Cs2HgSn3S8
Bandgap: 2.72 eV

CsZnYSe3
Bandgap: 2.41 eV

Cs2CdGe3Se8
Bandgap: 2.49 eV

Cs3Bi2Br6.75Cl2.25
Bandgap: 2.67 eV

CsBa2GeS4Cl
Bandgap: 3.33 eV

Cs3(Sb0.43Bi0.57)2Br9
Bandgap: 2.11 eV

cesium triiodide
Bandgap: 1.79 eV

cesium hexabromopalladate(IV) (Cs2PdBr6)
Bandgap: 1.6 eV

cesium auride
Bandgap: 2.5 eV

Cu3SbSe3
Bandgap: 0.95 eV